Zr3Sn has no band gap: it is a metal. SnSe2 is a semiconductor with a band gap of 1.0 eV. Pd2Sn is a metallic conductor, and has no band gap. Eg(CdSnO3) = 3.0 eV. Take the band gap of Si0.068Ge0.916Sn0.016 to be around 0.71 eV. With a band gap of 0.9 eV, Cu2HgSnS4 is a semiconductor.